The bandgap is 3.34 eV for K10Zn4Ge4S17, 2.66 eV for Zn0.97Cd0.03Se, 1.99 eV for Zn0.33Cd0.67Se, 2.61 eV for CsYbZnS3, 3.7 eV for K2Zn3S4, 1.7 eV for zinc manganese oxide (ZnMn2O4), 5.8 eV for Zn4B6O13, 0.95 eV for ZnCu1.6Ag0.4SnSe4, 5.33 eV for Zn2BHO4 and 2.79 eV for Zn4In2S7.